In the laboratory, CaMnGe (P4/nmm, powder, 300 K) shows a unit cell of a = 4.242 Å. In the laboratory, C8H10O5 (P21/c, 120 K) shows a unit cell of a = 17.997 Å, b = 14.379 Å, c = 6.734 Å. In the laboratory, Fe4CuNiO8 (Fd-3m) shows a unit cell of a = 8.364 Å. According to lab measurements, TmNi2B2C (I4/mmm, 295 K) has a unit cell of a = 3.487 Å, c = 10.586 Å.